Reported measurements

- K2Ca4USi4O16 (P-1, 296 K): unit cell (measured) 14.5 Å³ per atom
- C6H2ICl3 (P21/c, 90 K): unit cell (measured) 17.2 Å³ per atom